RbHg is metallic, so its band gap is 0 eV.

Cs2Hg6S7 is a semiconductor whose band gap is 1.63 eV.

Tl2HgGeSe4 is a semiconductor with a band gap of about 1.28 eV.

KHg2 has a band gap of 0 eV. It is a metal.